With a band gap of 0.6 eV, CoGeTe is a semiconductor.

The valence and conduction bands of Ba2ZnTeO6 are separated by approximately 3.52 eV.

Going from digallium tritelluride (Ga2Te3) to ytterbium monotelluride (YbTe), the band gap rises from 1.1 eV to 1.8 eV.

CsCuTeS3 has a wider band gap (2.15 eV) than RuSb2Te (1.2 eV).

How wide is the band gap in CsTe2O6? It's 1.36 eV.

AgTe3 is a metal, with no band gap.

Another example is Ba3Ge2O4Te3, with a band gap of 2.08 eV.

Cadmium(II) telluride is a semiconductor with a band gap of approximately 1.48 eV.